The forbidden gap of Tb2Al3Si2 is 0 eV, as it is metallic.

CsCdTbSe3 (E_g = 2.67 eV) is a semiconductor.